It takes about 3.14 eV to lift an electron across the band gap of Pb₂V₃Se₅O₁₈.

The band gap of V₃Re₇ is 0 eV, as it is metallic.

TaV₂ is a metal, with no band gap.

ZnV₂O₆ exhibits a band gap of approximately 2.09 eV.

LaVO₄ is a wide-gap material whose band gap is about 3.5 eV.

VO₂'s band gap is approximately 0.65 eV.